| Material | E_g (eV) |
|---|---|
| OsSiZr | 0 |
| OsAs2 | 0.9 |
| LaOs4As12 | 0 |
| NpOs2 | 0 |
| OsTa | 0 |
| OsAsS | 1.3 |